CuPbAsS3
Bandgap: 1.33 eV

Cu2PbO2
Bandgap: 1.7 eV

PbSe0.5Te0.5
Bandgap: 0.3 eV

PbSnS3
Bandgap: 1.05 eV